Ti(SnO₂)₂
Band gap: 1.5 eV

CoTiO₃
Band gap: 2.25 eV